KCuLa2S6 exhibits a band gap of 2.4 eV.

Eg(Ag3CuS2) = 1.05 eV.

What is the band gap of CuTe2? It has none, as it is a metal.

The valence and conduction bands of Hf3Fe(CuS4)2 are separated by 0.22 eV.

CuPS3's band gap is 2.2 eV.

The valence and conduction bands of CuBi(PSe3)2 are separated by 1.2 eV.

The accepted value for the band gap of Cu2EuGeSe4 is about 1.74 eV.

What is the band gap of CuTeCl? It is approximately 1.4 eV.

The band gap of Cu2CdGeS2.4Se1.6 is 1.75 eV.

The accepted value for the band gap of CuAuSe4 is 0.52 eV.